AgHg2AsO4 (Pbam) was studied experimentally, and its unit cell equals a = 8.725 Å, b = 9.621 Å, c = 6.243 Å, 16.38 Å³ per atom.
C8H11Br3Ti (P-1, 150 K) was studied experimentally, and its unit cell equals 12.73 Å³ per atom.